Ba4Ga4SnSe12 is known to have a bandgap of 2.16 eV. The bandgap in Ba0.4Sr0.6Nb2O6 amounts to about 3.35 eV.